Some typical values of the gap are 3.41 eV for NaLiZnS2, 3.25 eV for C14H8S2, 1.86 eV for SrLaCuS3, 1.5 eV for CuLaPbS3, 0.6 eV for AgSb0.3Bi2.7S5 and 0 eV for Ni3S2.